Some typical values of the band gap are 2.8 eV for AgNbO3, 0.48 eV for AgPbBiSe3, 2.55 eV for CsAgPSe3, 3.4 eV for AgIO3, 2.11 eV for EuAgSeF, 1.7 eV for AgCd2GaSe4, 0.93 eV for Cu0.2Ag0.8InTe2, 1.8 eV for K3AgSn3Se8, 0 eV for Ag5Zn8 and 1.75 eV for Cs1.96K0.04AgBiBr6.